SrGa2S4
Band gap: 4.4 eV

Sr2MnGe2OS6
Band gap: 3.2 eV

SrAl12O19
Band gap: 7.6 eV

Sr2CaWO6
Band gap: 3.6 eV

Ca2.5Sr0.5Ti2O7
Band gap: 3.9 eV

SrTa2O6 (orthorhombic)
Band gap: 4.4 eV